Measured properties

Measurements on FeCoNiMn (Fm-3m) yield a unit cell of a = 3.6 Å.

By experiment, one obtains for Cs2HfCu3F12 (R-3m, 295 K) a unit cell of a = 7.16 Å, c = 20.49 Å.